Table 9. Band-gap energy of some solids
Material	Eg (eV)
lanthanum tantalum oxynitride	2.0
LaS0.813Se0.187F	2.53
La3Tl	0
calcium lanthanum sulphide (CaLa2S4)	2.7